formula	value (measured) [kbar]
CuBr (F-43m): Pressure at which compressed CuBr (zinc blende at ambient pressure) reaches the rock-salt structure, from the intermediate tetragonal phase (centre of a broad mixed-phase region, ±6 kbar)	75
CuPt (R-3m): Pressure up to which the L1_1 ordered structure of CuPt was found to remain stable (a lower limit: no high-pressure modification was found)	120
GaSb (F-43m): Hydrostatic pressure (+/- 2.6 kbar) at which Te dopants in GaSb transform from shallow donors into deep DX centres; the shallow donor is the stable form below it	27.8
CdS (P63mc): Approximate hydrostatic pressure above which wurtzite CdS gives way to the rocksalt phase	28
C2HgN2 (I-42d): Approximate pressure at which ambient tetragonal Hg(CN)2 (phase I) changes on compression to the closely related molecular phase II; the transition appears to be second order	2.5
ReO3 (Pm-3m, 300 K): Critical pressure at 300 K above which cubic Pm-3m ReO3 turns into the phase with rotated octahedra (Im-3); Pm-3m is the stable phase below it	5.2
BaTe (Fm-3m): Pressure at which rocksalt BaTe transforms to the CsCl structure (first-order transition)	48
RbBr (Fm-3m): Pressure at which RbBr transforms from the NaCl-type to the CsCl-type structure on compression	4.51